tetratitanium heptoxide (Ti4O7)
Bandgap: 0.25 eV

calcium manganese oxide
Bandgap: 1.55 eV

Nd4Se3O4
Bandgap: 1.87 eV

Ti0.95Zr0.05O2
Bandgap: 2.81 eV

Bi12GeO20
Bandgap: 3.25 eV

BZO (BaZrO3)
Bandgap: 5.3 eV